compound, source, value [fraction of Fe sites holding Co]
"FeSi (P213): Co fraction x in Fe1-xCoxSi at which the low-temperature indirect band gap, which shrinks from 10 meV in pure FeSi as Co is added, is found to have closed", lab-measured, 0.05